Take the band gap of CaIrO3 to be 0.34 eV.

CaTiO3 is a wide-gap material. Its band gap is 3.5 eV.

Consider CaTe, which has a band gap of about 4.1 eV.

Ca3N2 is a semiconductor with a band gap of 1.55 eV.